{"formula": "Al(FeB)2 (Cmmm, powder, 2 K): Saturation moment at 2 K per transition-metal atom (Fe/Mn average) with Mn on 50% of the Fe sites; 1.19 muB without Mn", "source": "measured", "value [muB]": 0.454}
{"formula": "YMnO3 (Pnma, powder, 1.7 K): Root-mean-square ordered moment per Mn atom (amplitude divided by the square root of 2) in the incommensurate sinusoidal antiferromagnetic state at 1.7 K", "source": "measured", "value [muB]": 2.75}
{"formula": "Fe5Si3 (P63/mcm, powder, 77 K): Ordered moment of a Mn atom on the 6g site, parallel to the Fe moments, in ferromagnetic MnFe4Si3 (Fe5Si3 with 20% of its Fe replaced by Mn) at 77 K", "source": "measured", "value [muB]": 1.2}
{"formula": "Mn3Sn (P63/mmc, powder, 5 K): Antiferromagnetic (in-plane) component of the ordered moment per Mn/Fe atom, averaged over the site, at 5 K in canted Mn2FeSn (one third of the Mn replaced by Fe)", "source": "measured", "value [muB]": 1.91}